For HfS0.4Se1.6, Eg = 1.35 eV.

Pb2Pd(SeO3)2Cl2 is known to have an energy gap of approximately 1.96 eV.

What is the energy gap of PbS0.5Se0.5? It is 0.33 eV.

FePSe3 has a 1.3 eV energy gap.